| Crystal | Eg (eV) |
|---|---|
| Cu2CdGeS1.6Se2.4 | 1.61 |
| GeS0.79Se0.21 | 1.49 |
| Cs2Ga2Se5 | 2.08 |
| Ga2Se1.2Te1.8 | 1.3 |
| ZrSe3 | 1.1 |
| TiSe2 | 0.08 |